Band gap
- Sn1.03Te: 0.21 eV
- TiNi2Sn: 0 eV
- SnTe(PbSe)4: 0.14 eV
- SnS0.8Se1.2: 1.53 eV